Eu₂SiO₄ exhibits a band gap of around 2.5 eV.

How wide is the band gap in Eu(CdP)₂? It's approximately 1.23 eV.

EuRu₄Sb₁₂ has a band gap of 0 eV. It is a metal.

The valence and conduction bands of EuTe are separated by around 2.0 eV.

The band gap in EuMn₂P₂ amounts to 0.68 eV.

E_g(Eu₂MnGe₂S₆O) = 2.34 eV.

For EuZn₂Sb₂, E_g = 0.45 eV.

K₂EuSiSe₅ is a semiconductor with a band gap of 2.0 eV.

Consider EuSe, which has a band gap of about 1.8 eV.

LiEuAsS₃ (E_g = 2.0 eV) is a semiconductor.